Experimental results

[measured] PbSe (Fm-3m): Reciprocal of the increase in linear thermal expansion coefficient over pure PbSe when 37% of the Pb is replaced by Sn (positive: the alloy expands faster, by about 2.6e-6 per K, taken as proportional to Sn content), from an empirical fit to X-ray lattice constants of Pb1-xSnxSe with x = 0 to 0.37 at 100 to 300 K: value = 3.8 1e5 K